The band gap of Zr3Al2 is 0 eV, as it is metallic.

What is the band gap of magnesium thioaluminate? It is 4.14 eV.

Al2Sc has a band gap of 0 eV. It is a metal.

Triniobium aluminide has no band gap: it is a metal.